Laboratory data

In the laboratory, KMnTe2 (I-4m2) shows a unit cell of a = 4.511 Å, c = 14.909 Å.

In the laboratory, NiTa2O6 (P42/mnm, powder, 50 K) shows a unit cell of a = 4.716 Å, c = 9.116 Å.

According to lab measurements, C10H7Cl2NO (P-1, 290 K) has a unit cell of 11.49 Å³ per atom.

In the laboratory, C2H4O2N5 (P21/c, 296 K) shows a unit cell of 10.07 Å³ per atom.

In the laboratory, Cs2KMnF6 (I4/mmm) shows a unit cell of a = 6.319 Å, c = 9.257 Å.

In the laboratory, Mn0.703Fe0.247Cu0.05 (Fmmm, 10 K) shows a unit cell of a = 3.681 Å, b = 3.655 Å, c = 3.622 Å.

According to lab measurements, Gd(BO2)3 (C2/c, powder, 295 K) has a unit cell of b = 8.026 Å.

According to lab measurements, CuTaN2 (R-3m, powder) has a unit cell of a = 3.136 Å, c = 17.438 Å.

In the laboratory, Fe2Te4ClO12 (P-1) shows a unit cell of 14.49 Å³ per atom.

In the laboratory, Nd2O3 (P-3m1, powder) shows a unit cell of a = 3.82 Å, c = 5.98 Å.

According to lab measurements, PbSe0.54S0.46 (Fm-3m) has a unit cell of a = 6.043 Å.

In the laboratory, PrAl1.19Si0.81 (I41/amd) shows a unit cell of a = 4.226 Å, c = 14.534 Å.